Values from experiment

compound, source, unit cell
"Mg0.8Ni0.2O (Fm-3m, rock salt solid solution)", measured, a = 4.21 Å
Ta5As4 (I4/m), measured, "a = 9.8 Å, c = 3.43 Å"
"Y2S3 (P21/m, 293 K)", measured, 23.6 Å³ per atom
SiOs (P213), measured, "a = 4.73 Å, 13.2 Å³ per atom"
CuIn0.2Ga0.8S1.6Se0.4 (I-42d), measured, "a = 5.48 Å, c = 10.72 Å"
NaLuO2 (Fm-3m), measured, a = 4.71 Å
"CrSb (P63/mmc, hexagonal NiAs-type)", measured, "a = 4.12 Å, c = 5.44 Å"
"H7C6ClO3 (Pnma, 213 K)", measured, "a = 9.68 Å, b = 6.58 Å, c = 11.21 Å, 10.5 Å³ per atom"
"H4CN3O (Pna21, 153 K)", measured, "a = 9.28 Å, b = 4.6 Å, c = 14.38 Å, 8.5 Å³ per atom"
"Li2RuO3 (P21/m, powder, 300 K)", measured, "a = 4.92 Å, b = 8.78 Å"
PrHSe (P63/mmc), measured, c = 7.92 Å
MnBi (P63/mmc), measured, "a = 4.29 Å, c = 6.12 Å"
"Co3P2O8 (P21/c, powder, monoclinic, alpha-Mg3P2O8 type)", measured, "a = 5.06 Å, b = 8.36 Å, c = 8.79 Å"
Na4P2O7 (P212121), measured, "a = 5.39 Å, b = 9.37 Å, c = 13.48 Å, 13.1 Å³ per atom"
RbBS3 (P21/c), measured, 23.3 Å³ per atom
"MnC2ON9H3 (P21/c, 296 K)", measured, 10.3 Å³ per atom
"TiH7C6Br4N (P21/c, 173 K)", measured, 15.2 Å³ per atom
Cs3Sb2Br6.5I2.5 (P-3m1), measured, "a = 8.08 Å, c = 9.89 Å"
LuFe1.8Ni0.2Si2 (I4/mmm), measured, "a = 3.88 Å, c = 9.82 Å"
BaNiF4 (Cmc21), measured, a = 4.14 Å
AlBiSCl4 (I-4), measured, "a = 11.82 Å, c = 11.05 Å, 27.5 Å³ per atom"
ZrTe (P63/mmc), measured, "a = 3.96 Å, c = 6.69 Å, 22.7 Å³ per atom"
Li2MgFe2O5 (Fm-3m), measured, a = 4.17 Å
W0.026Pt0.974 (Fm-3m), measured, a = 3.92 Å